| Crystal | E_g (eV) |
|---|---|
| HoNi0.92Sb | 0.15 |
| Rb3Sb2Br9 | 2.48 |
| Ti3Sb | 0 |
| PbBi0.4Sb1.6Te4 | 0.16 |
| Bi3SbO7 | 2.71 |
| Sb2Se1.5Te1.5 | 0.09 |